Ag0.5Ga0.5Ge0.5Se2 is characterized by a forbidden gap of around 1.86 eV. AgBiO3 possesses a forbidden gap of 0.87 eV. Another example is AgInSe2, with a forbidden gap of around 1.23 eV. What is the forbidden gap of AgCl? It is 3.2 eV. Ag2BiO3 is a semiconductor. Its forbidden gap is about 1.25 eV. For AgF, E_g = 2.8 eV.